osmium diphosphide
Energy gap: 1.2 eV

lithium zinc thiophosphate
Energy gap: 3.38 eV

InPS4
Energy gap: 3.44 eV

Eu3InP3
Energy gap: 0.5 eV

aluminium orthophosphate
Energy gap: 8.1 eV

tin hexaselenohypodiphosphate (Sn2P2Se6)
Energy gap: 1.73 eV